Cu2MgSiS4 has a wider gap (3.2 eV) than CuBiSeCl2 (1.33 eV).